| Compound | Gap (eV) |
|---|---|
| Ir3Si5Y2 | 0 |
| La0.75Y0.25 | 0 |
| Rh2Y3 | 0 |
| Y3Ni | 0 |
| Rh3Si5Y2 | 0 |
| KYGeS4 | 3.15 |